As measured, CaSi2(BO4)2 (Pnma, by parallel-plate capacitance, on a single crystal) is found to have a static permittivity of 6.74.
As measured, La1.2Y0.8O3 (P-3m1, hexagonal) is found to have a static permittivity of 26.
As measured, PbSn0.45Ti0.55O3 (P4mm, 298 K) is found to have a static permittivity of 631.
SmHfO2N (Pnma) was studied experimentally, and its static permittivity equals 28.
ErTiTaO6 (Pbcn, 96% dense) was studied experimentally, and its static permittivity equals 20.6.
As measured, LiNbO3 (R3c, along c) is found to have a static permittivity of 27.9.
As measured, PbZr0.5Ti0.5O3 (P4mm, film, tetragonal perovskite, mainly c-axis oriented, slight rhombohedral content, along c, 300 K) is found to have a static permittivity of 250.
As measured, Ba2SmNbO6 (C2/m) is found to have a static permittivity of 43.
As measured, NaLaTi2O6 (R-3c) is found to have a static permittivity of 122.
Li3NbO4 (I-43m, polycrystal) was studied experimentally, and its static permittivity equals 15.8.
As measured, Sm3Sc2Ga3O12 (Ia-3d) is found to have a static permittivity of 13.67.
CeO2 (Fm-3m) was studied experimentally, and its static permittivity equals 23.
As measured, AlN (P63mc, wurtzite) is found to have a static permittivity of 9.14.
As measured, CsF (Fm-3m, 293 K) is found to have a static permittivity of 8.08.
As measured, BaZrS3 (Pnma, distorted perovskite (GdFeO3 type)) is found to have a static permittivity of 80.
Ba2V2O7 (P-1, polycrystal) was studied experimentally, and its static permittivity equals 10.1.
SrTiO3 (Pm-3m, at room temperature, by microwave cavity resonance, on a single crystal) was studied experimentally, and its static permittivity equals 316.3.
As measured, Sm3Ga5O12 (Ia-3d) is found to have a static permittivity of 12.55.
Ca4LaB3O10 (Cm, along b) was studied experimentally, and its static permittivity equals 14.3.
As measured, Na2CO3 (C2/m, 291 K) is found to have a static permittivity of 8.75.
As measured, KClO4 (Pnma, 295 K) is found to have a static permittivity of 5.9.
As measured, Y2SiO5 (C2/c, monoclinic, along b, 6 K) is found to have a static permittivity of 10.21.
As measured, Bi12GeO20 (I23) is found to have a static permittivity of 40.
As measured, BaSr4Nb4O15 (P-3c1) is found to have a static permittivity of 44.9.